The gap of GdRh3B is 0 eV, as it is metallic. Take the gap of GdAl3(BO3)4 to be about 7.08 eV. LuNi2B2C is metallic, so its gap is 0 eV. For LaPtBN, the gap is zero. UB12 is a metal, with no gap. Cr2B5 has a gap of 0 eV. It is a metal.